Table 1. Band gap of some solids
Material	$E_g$ (eV)
Sr0.98Ba0.02SnO3	3.97
YSeBO₂	3.45
Ag₂MoO₄	3.38
KBe₂BO₃F₂	8.43